SrGeOS2
Band gap: 3.9 eV

TiOBr
Band gap: 1.65 eV

Cd3Se3O10
Band gap: 4.39 eV

HoCrO3
Band gap: 3.29 eV